The forbidden gap is 4.33 eV in Cs₃ZnI₅, against 1.84 eV in BiOBr0.625I0.375.

Lithium iodide has a wider forbidden gap (6.1 eV) than rhodium triiodide (RhI₃) (1.2 eV).

Another example is lanthanum triiodide, with a forbidden gap of around 3.3 eV.

For lanthanum oxyiodide, E_g = 4.82 eV.

It takes 1.78 eV to lift an electron across the forbidden gap of Bi₄BrI₃O₄.

Bismuth(I) iodide (BiI) is a narrow-gap material with a forbidden gap of around 0.14 eV.

The forbidden gap in bismuth selenoiodide (BiSeI) amounts to around 1.32 eV.

Another example is Cs₂PbI₂Cl₂, with a forbidden gap of 3.04 eV.